| Crystal | Band gap (eV) |
|---|---|
| Ba0.4Sr0.6Nb2O6 | 3.35 |
| SrAlGe | 0 |
| Sr₂WO₅ | 4.0 |
| Sr₂GeSe₄ | 2.0 |